The valence and conduction bands of Cs₂Ga₂Se₅ are separated by about 2.08 eV.

CsF exhibits a bandgap of 9.9 eV.

Cs₂KBiCl₆ has a bandgap of 3.35 eV.

Take the bandgap of CsBa₂Nb₃O₁₀ to be 3.25 eV.

The valence and conduction bands of Cs₂HgSe₂ are separated by 2.9 eV.

Cs₂LiYCl₆ has a bandgap of 7.5 eV.

Consider Cs2NaLa0.995Ce0.005Br6, which has a bandgap of 5.95 eV.

SrCsFe₄As₄ is a metal (Eg = 0 eV).

How wide is the bandgap in Cs₂SnCl₆? It's approximately 3.9 eV.

CsPb2Cl3.57Br1.43 has a bandgap of approximately 4.1 eV.